KHgSbSe3 is a semiconductor with a band gap of approximately 1.85 eV.

Nd4Se3O4 possesses a band gap of about 1.87 eV.

Consider Mo4Ru2Se8, which has a band gap of 1.3 eV.

ZnCr2Se4 has a band gap of 1.28 eV.

PdSe2 is a narrow-gap material. Its band gap is around 0.4 eV.

The accepted value for the band gap of Cu2.95SbSe4 is 0.29 eV.

Na4MgGe2Se6 has a band gap of around 2.53 eV.

For CuGa3Se5, the band gap is 1.82 eV.

For Ag2In2SiSe6, E_g = 1.68 eV.

The band gap of Zn0.59Be0.41Se is 3.64 eV.